Ce3Br(SiS4)2 is a semiconductor. Its gap is approximately 2.82 eV.

PbGeS3 possesses a gap of 2.57 eV.

Consider Rb6Ta4S25, which has a gap of 2.35 eV.

Na2BaSnS4 is a wide-gap material whose gap is 3.27 eV.